The bandgap in Cs2Hg3S4 amounts to 2.81 eV.

Another example is Cs2HgSe2(H2O)2, with a bandgap of approximately 2.4 eV.

The bandgap in HgI2 (tetragonal) amounts to 2.13 eV.

Hg3Se2Br2 is a semiconductor whose bandgap is 2.22 eV.

Another example is Cd0.277Hg0.723Te, with a bandgap of 0.2 eV.

Another example is Hg3AsSe4I, with a bandgap of 2.13 eV.

Hg0.85Mn0.15Se is a narrow-gap material whose bandgap is approximately 0.41 eV.

Hg3Mg5 has a bandgap of 0 eV. It is a metal.

InHg is metallic, so its bandgap is 0 eV.

For HgMg, the bandgap is zero.